Table 2. Bandgap of some solids
Material	Eg (eV)
InSb	0.17
Cu3SbSe3	0.95
ZnSnSb2	0.4
Cu2.95SbSe4	0.29